La₃Sb₄Au₃
Band gap: 0.15 eV

LaNi₉Si₄
Band gap: 0 eV

LaGa₂
Band gap: 0 eV

LaPt₂
Band gap: 0 eV

dilanthanum triselenide
Band gap: 2.3 eV

LaErS₃
Band gap: 1.6 eV